composition	Curie temperature (experimental) [K]
CeAlPt (Pnma)	5.9
CeCuSi (P63/mmc, by magnetic measurements, on a single crystal)	15.5